For CuInSnSe4, the energy gap is around 0.71 eV. In is metallic, so its energy gap is 0 eV. CuInS2 possesses an energy gap of approximately 1.53 eV. The energy gap of TlInS2 is 2.2 eV. Ga0.6In0.4Sb's energy gap is 0.4 eV. E_g(CuIn5S8) = 1.3 eV.